YRuB2 is a metal, with no gap. With a gap of 10.3 eV, LiYF4 is an insulator. How wide is the gap in YMoB4? It's 0.28 eV. Consider Xe, which has a gap of 9.3 eV. The valence and conduction bands of Zn3WN4 are separated by 4.0 eV. The gap of SnWO4 (α) is approximately 1.7 eV.